PbSeO₄ has a 4.3 eV forbidden gap.

NaNO₂ exhibits a forbidden gap of 3.14 eV.

For AgIO₄, E_g = 1.69 eV.

E_g(CuNbO₃ (monoclinic)) = 2.0 eV.

For LaNiPO, the forbidden gap is zero.

E_g(La(OH)SO₄) = 5.18 eV.